SrP2 possesses a band gap of around 1.3 eV. The band gap of LaCo2P2 is 0 eV, as it is metallic. The band gap of KP15 is approximately 1.8 eV. CdP4 has a band gap of 1.0 eV. LaZn3P3 has a band gap of approximately 0.4 eV. The conduction band of FeP4 lies approximately 0.32 eV above its valence band.